compound, source, value [× 10⁻⁶ per atm]
"Cd (P63/mmc, polycrystal, 273 K): relative decrease of a wire's resistivity per atmosphere of hydrostatic pressure (positive means that it falls), at low pressure and 0 °C, corrected for the change of dimensions", lab-measured, 10
"Au (Fm-3m, polycrystal, 273 K): relative decrease of a wire's resistivity per atmosphere of hydrostatic pressure (positive means that it falls), at low pressure and 0 °C, corrected for the change of dimensions", lab-measured, 3